C (Fd-3m): Elastic compliance S12 of diamond: fractional change of the lattice constants perpendicular to [001] per GPa of uniaxial stress along [001], small-strain limit; tensile stress is positive, and the negative value means lateral contraction by measurement -> value -0.099 10^-3 per GPa